Band gap
- Sn4Se3S: 0.94 eV
- HgSb4S8: 1.68 eV